Bi7O5F11 (Eg = 4.05 eV) is a wide-gap material.

Another example is LaFS0.81Se0.19, with a band gap of 2.53 eV.